IrSe2's band gap is about 1.0 eV.

For GaSe, Eg = 2.05 eV.

Ga2SeTe2 is a semiconductor. Its band gap is around 1.27 eV.

Tb4O4Se3 (Eg = 1.38 eV) is a semiconductor.